Measured properties

- GdN (Fm-3m, film, 80 nm): Low-temperature plateau of the field-cooled magnetisation of an 80 nm AlN-capped GdN film in a 200 Oe in-plane field, too weak to saturate it fully; higher than the 4.5 muB per Gd of a 13 nm film: value (measured) 5.5 muB per Gd